Y0.667Cu3Ti4O12's band gap is approximately 1.8 eV. Eg(Sr5Nb4O15) = 4.04 eV. BaTiO3 is a wide-gap material with a band gap of 3.22 eV. C18H14N2O2S2 is a semiconductor whose band gap is approximately 2.46 eV. Y2InSbO7 possesses a band gap of around 2.62 eV. Y3Sc2Al3O12 exhibits a band gap of around 6.0 eV. Sr2InO3CuS is a semiconductor. Its band gap is around 2.29 eV. SrNb2V2O11 and Ag2Mo2O7 have band gaps of 2.01 and 2.63 eV, respectively. CuTaO3 has a band gap of 2.23 eV.